Band gap
- InAs0.81P0.19: 0.56 eV
- AsI3: 2.08 eV
- In0.82Ga0.18As: 0.54 eV
- KSnAs: 0.65 eV
- AlAs: 2.16 eV
- In3As2P: 0.7 eV